Reported measurements

## Ge3N4 (Fd-3m, powder)
Experimental results
bulk modulus: 295 GPa

## Ti(CoO2)2 (Fd-3m, 295 K)
Experimental results
bulk modulus: 176 GPa

## YS (Fm-3m)
Experimental results
bulk modulus: 97 GPa

## CH4N2S (Pnma, 293 K)
Experimental results
bulk modulus: 8 GPa

## MnTiO3 (R-3)
Experimental results
bulk modulus: 170 GPa

## PbGa6Te10 (P3221, ceramic, filled beta-Mn type, SnAl6Te10 type, 298 K)
Experimental results
bulk modulus: 21 GPa

## K2Ca(CO3)2 (R-3m, 295 K)
Experimental results
bulk modulus: 47 GPa

## Ir (Fm-3m, powder, fcc, 300 K)
Experimental results
bulk modulus: 360 GPa

## B6Se (Pmna, powder, orthorhombic, 300 K)
Experimental results
bulk modulus: 144 GPa

## GeTe (R3m, ceramic, rhombohedral, 300 K)
Experimental results
bulk modulus: 39 GPa

## Ca2SiO4 (P21/c, powder)
Experimental results
bulk modulus: 103 GPa

## SrF2 (Pnma, powder)
Experimental results
bulk modulus: 74 GPa

## SrSiO3 (Pm-3m)
Experimental results
bulk modulus: 211 GPa

## Yb2Sn2O7 (Fd-3m, powder)
Experimental results
bulk modulus: 192 GPa

## Ti0.47V0.53 (Im-3m, 298 K)
Experimental results
bulk modulus: 126 GPa

## MoS2 (P63/mmc, powder)
Experimental results
bulk modulus: 53 GPa

## PbF2 (Fm-3m, at 296 K, from adiabatic elastic data)
Experimental results
bulk modulus: 63 GPa

## TaN0.927 (P-6m2)
Experimental results
bulk modulus: 369 GPa

## ZnAu2C4N4 (P6222, alpha polymorph, hexagonal, quartz-like, 298 K)
Experimental results
bulk modulus: 17 GPa

## MgS (Fm-3m, powder)
Experimental results
bulk modulus: 79 GPa

## YbVO4 (I41/amd, powder)
Experimental results
bulk modulus: 141 GPa

## Na2Mg(CO3)2 (R-3)
Experimental results
bulk modulus: 69 GPa

## PbTe (Fm-3m)
Experimental results
bulk modulus: 40 GPa